Reported measurements

CsZnFeF6 (Fd-3m) | lab-measured | unit cell a = 10.404 Å
YAuSi (P63mc) | lab-measured | unit cell c = 7.546 Å
HfAlCu2 (Fm-3m) | lab-measured | unit cell a = 6.172 Å
RbH (Fm-3m) | lab-measured | unit cell a = 6.037 Å